The valence and conduction bands of SrSe are separated by about 3.81 eV. YbSe has a band gap of 1.35 eV. BaSe possesses a band gap of around 3.7 eV. Another example is C4H19Cs19Hg7N4Se19, with a band gap of about 2.1 eV.